Measured properties

[experimental] HoCrO4 (I41/a, by magnetic susceptibility, at low temperature): magnetic order = antiferromagnetic
[experimental] GdNiSi2 (Cmcm, of the Gd moments, by magnetic measurements, on a polycrystal, at low temperature, for Gd): magnetic order = antiferromagnetic
[experimental] PrCo2Ge2 (I4/mmm, of the Pr moments, in an incommensurate pattern, sinusoidally modulated along c, by neutron diffraction, at low temperature, for Pr): magnetic order = antiferromagnetic
[experimental] RuSr2GdCu2O8 (P4/mbm, powder, tetragonal layered ruthenate-cuprate): magnetic order = antiferromagnetic
[experimental] CoSnU (P-62m, of the U moments, for U): magnetic order = ferromagnetic
[experimental] Al8EuFe4 (I4/mmm, of the Fe moments, with the Eu moments also ordered, from susceptibility and Mössbauer spectra, at low temperature, for Fe): magnetic order = antiferromagnetic
[experimental] Mn3IrSi (P213, at 5 K, by neutron diffraction, on a powder, with moments at nearly 120° to each other): magnetic order = antiferromagnetic
[experimental] U2Ga8Ru (P4/mmm, down to 1.9 K, by magnetic susceptibility, on a single crystal): magnetic order = none
[experimental] Sr2CoMoO6 (I4/m, of the Co moments, with k = (1/2, 0, 1/2), down to 10 K, by neutron powder diffraction, on a polycrystal, for Co): magnetic order = antiferromagnetic
[experimental] GdCo2Si2 (I4/mmm, of the Gd moments, incommensurate, with k near (0, 0, 0.966), at 20 K, by resonant x-ray diffraction, on a single crystal, for Gd): magnetic order = antiferromagnetic
[experimental] O7V2Yb2 (Fd-3m, of the V moments, with non-collinear order of Yb below 15 K, by magnetic susceptibility and neutron scattering, on a single crystal, for V): magnetic order = ferromagnetic
[experimental] CeFe2Al10 (Cmcm, down to 0.045 K, by muon spin relaxation, on a polycrystal): magnetic order = none
[experimental] EuPtGe3 (I4mm, BaNiSn3-type tetragonal): magnetic order = antiferromagnetic
[experimental] LiYbF4 (I41/a, with k = (1, 0, 0), at 0.05 K, by neutron diffraction, on a powder): magnetic order = antiferromagnetic
[experimental] NaCrO2 (R-3m, in a 120° spiral, by neutron diffraction, on a powder): magnetic order = antiferromagnetic
[experimental] La2NaOsO6 (P21/c, with its spins frozen in short-range order, by neutron scattering and μSR): magnetic order = none
[experimental] Co2NdP2 (I4/mmm, of the Co moments, for Co): magnetic order = antiferromagnetic
[experimental] PrPd2P2 (I4/mmm, ThCr2Si2-type tetragonal, 2 K): magnetic order = ferromagnetic
[experimental] TbNbO4 (C2/c, from the magnetic susceptibility, at low temperature): magnetic order = antiferromagnetic
[experimental] NiP3 (Im-3, down to 2 K, by SQUID magnetometry): magnetic order = none
[experimental] DyRh4B4 (P42/nmc, at 2 K, from magnetic hysteresis, on a polycrystal): magnetic order = ferromagnetic
[experimental] CeP (Fm-3m, with ferromagnetic planes that alternate along a cubic axis, at low temperature): magnetic order = antiferromagnetic
[experimental] NdCoGe (P4/nmm, of the Nd moments, in ferromagnetic layers stacked + + - - along c, by neutron diffraction, on a powder, at low temperature, for Nd): magnetic order = antiferromagnetic
[experimental] La0.4Pr0.3Ca0.1Sr0.2MnO3 (Pnma, orthorhombic perovskite): magnetic order = ferromagnetic